Ti3N4 is characterized by a band gap of 0.93 eV. TiSi2 is a metallic conductor, and has no band gap. Another example is Bi3TiNbO9, with a band gap of approximately 3.1 eV. BaLa2Ti3O10 (E_g = 3.33 eV) is a wide-gap material. TiH2 has a band gap of 0 eV. It is a metal. Nb0.875Ti0.125 is a metallic conductor, and has no band gap.